| Crystal | Band gap (eV) |
|---|---|
| CeZn₃P₃ | 0.37 |
| CeRh₂ | 0 |